Another example is Mg3(VO4)2, with a band gap of 3.85 eV.

Another example is Cu6Si6O18, with a band gap of 3.52 eV.

For Ni(HO)2, the band gap is 3.5 eV.

How wide is the band gap in lithium nickelate (LiNiO2)? It's around 0.4 eV.

For lithium ditungstate, the band gap is 4.03 eV.

Hg2Ta2O7 is characterized by a band gap of approximately 1.8 eV.